ScPRh (P-62m, polycrystal, 295 K) was studied experimentally, and its unit cell equals a = 6.453 Å, c = 3.727 Å.
As measured, Ca2YAsW2O12 (I41/a, 293 K) is found to have a unit cell of a = 5.135 Å, c = 33.882 Å, 12.41 Å³ per atom.
Ta0.921Sc0.079Al3 (I4/mmm) was studied experimentally, and its unit cell equals a = 3.845 Å, c = 8.578 Å.
As measured, TiAlCo2 (Fm-3m) is found to have a unit cell of a = 5.849 Å.
As measured, KTa3CuO9 (Pnc2) is found to have a unit cell of a = 8.862 Å, b = 10.187 Å, c = 7.638 Å, 12.31 Å³ per atom.
Yb3S2F4 (I4/mmm) was studied experimentally, and its unit cell equals a = 3.846 Å, c = 18.842 Å, 15.48 Å³ per atom.
Cu2H3ClO3 (P21/m) was studied experimentally, and its unit cell equals 10.92 Å³ per atom.
C18H10Ca2CuO14 (P-1, 296 K) was studied experimentally, and its unit cell equals 10.48 Å³ per atom.
MnO2 (P42/mnm, powder, beta-MnO2 (pyrolusite, rutile type), tetragonal) was studied experimentally, and its unit cell equals a = 4.4 Å, c = 2.874 Å.
As measured, Rb2NaRhF6 (Fm-3m) is found to have a unit cell of a = 8.492 Å, 15.31 Å³ per atom.
Zn0.998Pd0.002O (P63mc, nanostructure) was studied experimentally, and its unit cell equals a = 3.258 Å, c = 5.242 Å.
As measured, CsSiP2O7F (P21, 200 K) is found to have a unit cell of 14.29 Å³ per atom.
As measured, KMnF3 (Pm-3m) is found to have a unit cell of a = 4.186 Å.
As measured, Gd6FeBi2 (P-62m, 230 K) is found to have a unit cell of a = 8.351 Å, c = 4.234 Å, 28.42 Å³ per atom.
SrCaTi2O6 (Pnma, 300 K) was studied experimentally, and its unit cell equals b = 7.739 Å.
As measured, SrAl2Se4 (Cccm) is found to have a unit cell of c = 10.85 Å.